Y4O4Se2.83
Forbidden gap: 1.28 eV

(TaSe4)2I
Forbidden gap: 0.26 eV

cadmium selenochromite (CdCr2Se4)
Forbidden gap: 1.3 eV

Ga4SnSe7
Forbidden gap: 2.55 eV

Hg3Se2Cl2
Forbidden gap: 3.2 eV

SeTh
Forbidden gap: 0 eV